| Material | Band-gap energy (eV) |
|---|---|
| Cs₂PtI₆ | 1.3 |
| Cs₂SnS₁₄ | 2.44 |
| CsGaSnS₄ | 3.02 |
| Cs₃Bi | 0.5 |
| Cs₃Sb | 1.6 |
| CsBaAsS₄ | 2.91 |
| Cs₂Tl₂Cl₆ | 2.5 |
| Cs2Sn0.5Ti0.5Br6 | 1.82 |
| CsPb₂Cl₅ | 4.27 |
| Cs₂HgSn₃S₈ | 2.72 |